The bandgap is 12.0 eV for calcium difluoride (CaF2) and 2.23 eV for LaS0.108Se0.892F.